Table 7. Band-gap energy of some solids
Material	$E_g$ (eV)
CuScO₂	3.5
FeOCl	1.9
DyCrO₃	3.28
Ti0.9375V0.0625O2	2.91
Sr₃MgSi₂O₈	5.96
Sr₂ZnO₂Cl₂	3.66
Lu0.5Sc0.5FeO3	1.75
NdVO₄ (zircon)	3.72
BiOCl	3.22
SnWO₄ (α)	1.7